Measured properties

formula & method & value [A^3 per formula unit] \\
\hline
Bi2Se3 (C2/m): Volume per formula unit of Bi2Se3 phase II (monoclinic C2/m) extrapolated to zero pressure by an equation-of-state fit to its high-pressure volumes (B0 = 66 GPa, B0' = 4) & experiment & 133.4 \\
YVO4 (I41/amd, powder): Volume per formula unit with Sc on 10% of the Y sites, in YVO4 that also has 2% Bi (down from 79.9 A^3 without Sc) & experiment & 79 \\
Te2Ir (Pa-3, powder): Volume per IrTe2 formula unit in the monoclinic C2/m polymorph at ambient conditions. It is larger than the 66.52 A^3 of pyrite-type IrTe2, so the change from pyrite to C2/m expands the crystal & experiment & 70.58 \\
PbO (Pbcm, powder): Volume per formula unit of tetragonal P4/nmm PbO (litharge). Pbcm PbO (massicot) has 153.8 A^3 per cell of four formula units, so the volume grows by about 3% on going from Pbcm to P4/nmm & experiment & 39.7 \\